Experimental results

formula, source, value [Co fraction of Cu sites]
"CuGeO3 (Pmma): Largest fraction of Cu replaced by Co at which the spin-Peierls (chain dimerisation) transition is still seen, among crystals with fractions up to 0.0547; the transition temperature falls as Co is added", measured, 0.0225